Eg(CsSnBr2.01Cl0.99) = 2.1 eV.

How wide is the band gap in Li₂MnSnSe₄? It's 2.03 eV.

Ca₂Sn (Eg = 0.9 eV) is a semiconductor.

Take the band gap of NaSnAs to be around 0.65 eV.

The valence and conduction bands of Ag₂SnTe₃ are separated by 0.08 eV.

The band gap in Ca₂SnO₄ amounts to 5.05 eV.